Table 2. Band gap of some solids
Material	$E_g$ (eV)
C16H24Cl4CuN2	2.53
Na2FeH4C5(N2O)3	2.45